The conduction band of zirconium(IV) oxide (ZrO₂) lies 5.8 eV above its valence band. ZrNi₂Sn is a metallic conductor, and has no band gap. The valence and conduction bands of SnZr0.58Ti0.42Se3 are separated by approximately 0.78 eV. The band gap of Tc₂Zr is 0 eV, as it is metallic. The band gap of Ti0.25Zr0.75 is 0 eV, as it is metallic. With a band gap of 1.92 eV, Ba2Hf0.96Zr1.04S6 is a semiconductor. For BaHf0.64Zr0.36S3, Eg = 1.96 eV. Zr₃Tl is a metal, with no band gap. Zirconium triselenide (ZrSe₃) has a band gap of around 1.1 eV. GeZr₃ is a metal (Eg = 0 eV).